Band gap
- Ta₂N: 0 eV
- Tb₂O₃: 3.8 eV
- CsCdTbSe₃: 2.67 eV
- SrTb₂S₄: 2.88 eV
- TbCo₉Si₄: 0 eV
- PbTb₂Te₄: 0.49 eV
- TbMn₂O₅: 1.4 eV
- TbO₂: 2.0 eV
- Tb: 0 eV
- Tc₂Zr: 0 eV